The band gap is 3.06 eV in K2Mg0.5Zn2.5Se4, against 0.27 eV in Bi₂Se₃. Ti₃Se₄ is a metal, with no band gap. The conduction band of Na₂In₂GeSe₆ lies about 2.47 eV above its valence band. Bi₂Pd(SeO₃)₄ is a semiconductor with a band gap of around 2.06 eV. Another example is HfS1.66Se0.34, with a band gap of 1.73 eV.